Experimental results

Cu0.95MnAs (Pnma, orthorhombic, for Mn, 150 K) | experimental | ordered moment 4 μB
NaMnAs (P4/nmm, powder, tetragonal Cu2Sb-type, for Mn) | experimental | ordered moment 4 μB
CrNiAs (P-62m, powder, for Ni) | experimental | ordered moment 0.15 μB
LaV0.16Cr0.84Ge3 (P63/mmc, hexagonal perovskite type, for Cr, 2 K) | experimental | ordered moment 0.59 μB
YFe11Mo (I4/mmm, for Fe, 6 K) | experimental | ordered moment 1.9 μB
TbTaO4 (C2/c, powder, monoclinic fergusonite (M), for Tb, 1.5 K) | experimental | ordered moment 7.5 μB
PrNi2B2C (I4/mmm, at a low temperature, by neutron diffraction, on a polycrystal, for Pr) | experimental | ordered moment 0.81 μB
KCrF3 (C2/m, at 10 K, by neutron diffraction, on a polycrystal, for Cr) | experimental | ordered moment 3.3 μB
La3OsO7 (Cmcm, at 5 K, by neutron diffraction, on a powder, for Os) | experimental | ordered moment 1.7 μB
CaTi4(FeO4)3 (Im-3, powder, for Fe, 1.5 K) | experimental | ordered moment 3.8 μB
KCo2Se2 (I4/mmm, powder, for Co) | experimental | ordered moment 0.6 μB
TaFe(PbO3)2 (R3m, for Fe, 10 K) | experimental | ordered moment 3.1 μB
CeZn (Pm-3m, for Ce, 8 K) | experimental | ordered moment 1.9 μB
CoRh2O4 (Fd-3m, at 4 K, by neutron diffraction, on a powder, for Co) | experimental | ordered moment 3.1 μB
FeSb2O4 (P42/mbc, roughly, at 4.2 K, by neutron diffraction, on a powder, for Fe) | experimental | ordered moment 3.8 μB
CeMn2Ge0.8Si1.2 (I4/mmm, ThCr2Si2-type tetragonal, for Mn, 6 K) | experimental | ordered moment 2.1 μB
PrAlCo4 (P6/mmm, for Co, 2 K) | experimental | ordered moment 1 μB
Ni2Mo3O8 (P63mc, hexagonal, polar honeycomb M2Mo3O8 type, for Ni, 2 K) | experimental | ordered moment 1.5 μB
CrI2 (Cmc21, powder, for Cr, 8 K) | experimental | ordered moment 3 μB
YMn6Sn6 (P6/mmm, for Mn, 2 K) | experimental | ordered moment 2.2 μB
CoPd (Fm-3m, for Co) | experimental | ordered moment 2 μB
SrRu2O6 (P-31m, roughly, for Ru) | experimental | ordered moment 1.4 μB
Fe4Mn1Si3 (P63/mcm, powder, for Fe, 77 K) | experimental | ordered moment 1 μB
TbCo2Si2 (I4/mmm, powder, for Tb, 4.2 K) | experimental | ordered moment 8.9 μB